Measured properties

Experiment gives Tb4FeGa9.5Ge2.5 (Im-3m) a unit cell of a = 8.562 Å.